Values from experiment

LaAuSb2 (P4/nmm, in the charge-density-wave state, by resistivity, specific heat and susceptibility) was studied experimentally, and its superconducting temperature equals 0.64 K.